The conduction band of YbV2BiO8 lies about 2.6 eV above its valence band.

The band gap of YbMnO3 is around 1.35 eV.